La (Fm-3m) by measurement -> unit cell a = 5.291 Å, 37.03 Å³ per atom
C4H10N4O2 (P-1, 295 K) by measurement -> unit cell a = 5.112 Å, b = 7.944 Å, c = 9.247 Å